Ga2O3 (β) exhibits a band gap of 4.85 eV.

Another example is cadmium titanate (CdTiO3), with a band gap of 2.8 eV.

Strontium pyrotantalate (Sr2Ta2O7) is known to have a band gap of about 4.6 eV.

Take the band gap of Li2MnO3 to be 2.17 eV.

The band gap of AgRhO2 (1.7 eV) is narrower than that of arsenic(III) oxide (As2O3) (4.0 eV).